Energy gap
- Ba2SrSc2Cu2S2O5: 3.12 eV
- Ba3Sc1.5In0.5O5Cu2S2: 2.8 eV
- Sc6RhTe2: 0 eV
- scandium orthoniobate: 4.8 eV
- CdSc2S4: 2.3 eV
- scandium orthovanadate: 3.49 eV
- scandium phosphate: 7.2 eV
- Al2Sc: 0 eV
- ScV0.6P0.4O4: 3.2 eV
- Ba3Sc2Ag2Se2O5: 2.58 eV